GdAlO₃ is characterized by a band gap of about 7.08 eV. Y₂NiMnO₆ exhibits a band gap of around 1.68 eV.